It takes 3.9 eV to lift an electron across the energy gap of ZnBaOS. Y2Ti2O5S2 ($E_g$ = 1.9 eV) is a semiconductor. With an energy gap of around 2.9 eV, Sn3O4 is a semiconductor. The energy gap of Gd2MoO6 is approximately 3.28 eV. The conduction band of RbAu(IO3)4 lies around 2.5 eV above its valence band. CaBi2Nb2O9 is a wide-gap material whose energy gap is 3.46 eV. How wide is the energy gap in Sr2GaSbO6? It's 3.83 eV. $E_g$(CsMoO3(IO3)) = 3.1 eV. ZnTiO3 has an energy gap of 3.1 eV. Bi3O4Cl exhibits an energy gap of around 2.8 eV.